Lu0.5Tm0.5VO4 has a bandgap of approximately 3.66 eV.

For CdTl2SnSe4, Eg = 1.39 eV.

For TlErP2Se6, Eg = 2.13 eV.

It takes about 1.81 eV to lift an electron across the bandgap of TlBiP2S6.

The bandgap of AgTlS2 is 1.1 eV.

Tl3Y has a bandgap of 0 eV. It is a metal.